For Fe10Ti10O35, the forbidden gap is 2.5 eV. The valence and conduction bands of Ti0.99Cu0.01O2 are separated by 3.08 eV.